BiSeBr is characterized by a band gap of 1.5 eV. For BaBi₄Ti₄O₁₅, Eg = 3.3 eV.